- PbAu2 (Fd-3m, 295 K): Room-temperature resistivity of cubic Au2Pb along [100] under 1.83 GPa of hydrostatic compression (not biaxial strain), down from 35.9 uOhm cm at zero pressure: value (measured) 33 uOhm cm
- Nb3Sn (Pm-3n, film): Residual resistivity of a Nb3Sn film containing 1.5 at% Ga (replacing Sn), raised from 10 uOhm cm in the Ga-free film of the same study: value (measured) 34 uOhm cm